Another example is SnS0.8Se1.2, with a bandgap of about 1.53 eV.

B2S3 is known to have a bandgap of approximately 3.7 eV.

K2Hg3Ge2S8 is a semiconductor whose bandgap is 2.7 eV.

The conduction band of CdAl2S4 lies 4.2 eV above its valence band.